Reported measurements

Task: give the experimental result for CdH12C4S2N2 (P21/c, 193 K).
Answer: unit cell 9.85 Å³ per atom

Task: give the experimental result for RbNbB2O6 (Pc).
Answer: unit cell 13.71 Å³ per atom

Q: What unit cell has been measured for Sb6S2O15 (Ccc2)?
A: a = 12.073 Å, b = 19.023 Å, c = 5.876 Å, 14.67 Å³ per atom.

Task: give the experimental result for BiSeI (Pnma, polycrystal).
Answer: unit cell c = 10.561 Å

Q: What unit cell has been measured for BiSbTeSe2 (R-3m)?
A: a = 4.16 Å, c = 29.41 Å.

Task: give the experimental result for Hf5Sn3 (P63/mcm).
Answer: unit cell a = 8.391 Å, c = 5.823 Å, 22.19 Å³ per atom

Q: What unit cell has been measured for TiIr3 (Pm-3m)?
A: a = 3.858 Å, 14.36 Å³ per atom.

Q: What unit cell has been measured for C8H8Cl2CoN4 (I4122, 293 K)?
A: a = 7.419 Å, c = 19.935 Å, 11.93 Å³ per atom.